The band gap in gadolinium orthosilicate (Gd₂SiO₅) amounts to 5.95 eV. $E_g$(gadolinium aluminium borate) = 7.08 eV. GdRh₂Si₂ is a metal, with no band gap. The conduction band of gadolinium manganite (GdMnO₃) lies 1.2 eV above its valence band. Gd1.05Sc0.95Se3 is a semiconductor whose band gap is 1.2 eV. The band gap of Gd₂InSbO₇ is 2.9 eV.